AgZnPS4
Bandgap: 2.76 eV

Al1.04In0.96P2
Bandgap: 2.3 eV

silicon phosphide (SiP)
Bandgap: 1.71 eV

K2BaP2S6
Bandgap: 4.1 eV